Laboratory data

composition & method & unit cell \\
\hline
YbIn3 (Pm-3m) & experiment & a = 4.616 Å, 24.60 Å³ per atom \\
Bi2GdO4I (P4/mmm, powder) & experiment & a = 3.926 Å, c = 9.578 Å \\
BaGaGeH (P3m1) & experiment & a = 4.334 Å, c = 5.189 Å \\
Zr2CS (P63/mmc) & experiment & a = 3.396 Å, c = 12.11 Å, 15.12 Å³ per atom \\
Ba6(NiO3)5 (R32) & experiment & a = 9.889 Å, c = 12.867 Å \\
V2Ge0.2As0.8C (P63/mmc, 293 K) & experiment & a = 3.092 Å, c = 11.528 Å \\
SbH14C6ClO2 (C2/c, 143 K) & experiment & 10.63 Å³ per atom \\
GdOs2 (P63/mmc) & experiment & a = 5.319 Å, c = 8.838 Å \\
ErCuSi (P63/mmc) & experiment & a = 4.129 Å, c = 7.299 Å \\
KPtF6 (R-3, powder) & experiment & c = 7.4 Å \\
NaCoO2 (R-3m, powder, O3-type layered, hexagonal setting, 300 K) & experiment & a = 2.886 Å, c = 15.587 Å \\
NaHCN2 (Pbcm) & experiment & a = 3.531 Å, b = 10.358 Å, c = 6.486 Å, 11.86 Å³ per atom \\
Cs2P2PbO7 (P-1, 296 K) & experiment & 18.04 Å³ per atom \\
EuCu2Ge2 (I4/mmm, 298 K) & experiment & a = 4.218 Å, c = 10.299 Å \\
C8H9BrN2O3 (P-1, 298 K) & experiment & a = 7.768 Å, b = 8.497 Å, c = 9.342 Å \\
Y11Pd4In9 (Cmmm, powder) & experiment & a = 14.515 Å, b = 21.853 Å, c = 3.654 Å \\